Zn (P63/mmc, 300 K): Second pressure derivative d²(ln ν)/dP², at P = 0, of the logarithm of the Raman-active E2g phonon frequency of hcp Zn (71.1 cm-1 at ambient pressure, initial d(ln ν)/dP 0.05315 per GPa), from a fit to data up to 58 GPa at 300 K; negative means the stiffening slows as pressure rises | experimental | value -0.00728 1/GPa^2